How wide is the band gap in Sr2NiTeO6? It's about 3.71 eV.

Cu0.75Ni0.25 is a metal, with no band gap.

U3Ni3Sb4's band gap is 0.27 eV.

ScNi2B2C is a metal (Eg = 0 eV).

SrNi2Ge2 is a metal, with no band gap.

Take the band gap of ScNiSb to be 0.38 eV.